Table 2. Band gap of some solids
Material	E_g (eV)
YMn2O5	1.21
NaBiMo1.5W0.5O8	3.13
Sr2Ta2O7	4.6
Ca2Sb2O2S3	2.36
LaZnPO	1.5
ScNbO4	4.8
Ca3SiO	0.87
CuNb2O6	1.9
Cu6Ge6O24H12	3.76
Ni(HO)2	3.5